Measurements on YTaO4 (I41/a) yield a melting point of 2363 K. By experiment, one obtains for CaTiO3 (Pm-3m, powder) a melting point of 2220 K. By experiment, one obtains for NbC (Fm-3m) a melting point of 3873 K. Measurements on PuAl2 (Fd-3m) yield a melting point of 1813 K. Measurements on CaIn (Pm-3m) yield a melting point of 1168 K. By experiment, one obtains for ZrNiSn (F-43m) a melting point of 1738 K. By experiment, one obtains for V2O5 (Pmmn, powder) a melting point of 943 K. Measurements on CsSnBr3 (Pm-3m) yield a melting point of 721 K. By experiment, one obtains for C5H4O3 (P21/c) a melting point of 394.8 K. Measurements on PbWO4 (I41/a, powder) yield a melting point of 1391 K. Measurements on Ba2Pb (Pnma) yield a melting point of 1201 K. Measurements on Li2CdSnS4 (Pmn21, powder) yield a melting point of 1196 K. By experiment, one obtains for TlDyP2Se6 (P21) a melting point of 915 K. By experiment, one obtains for TiO2 (P42/mnm) a melting point of 2185 K. Measurements on HfTa4C5 (Fm-3m) yield a melting point of 4178 K. By experiment, one obtains for BaGa2GeSe6 (R3) a melting point of 1153 K. By experiment, one obtains for C20H14N4 (P-1) a melting point of 622 K. Measurements on ZrNiSn (F-43m) yield a melting point of 1708 K. By experiment, one obtains for Ag8GeS6 (F-43m, polycrystal) a melting point of 1218 K. Measurements on LiBO2 (P21/c) yield a melting point of 1118 K. By experiment, one obtains for KNO3 (R-3m) a melting point of 608 K. Measurements on YbAu (Pm-3m) yield a melting point of 1565 K. By experiment, one obtains for PbI2 (P-3m1) a melting point of 675 K. By experiment, one obtains for In2Ni3Se2 (R-3m, polycrystal) a melting point of 1063 K.